For Nd₂Hf₂O₇, $E_g$ = 5.0 eV. NdNiO₃ has a 0.2 eV band gap. LaNbO₄ has a wider band gap (4.35 eV) than Bi₂InNbO₇ (2.7 eV). Hg₂Nb₂O₇ is known to have a band gap of about 1.8 eV. For Nb₄Sn, the band gap is zero.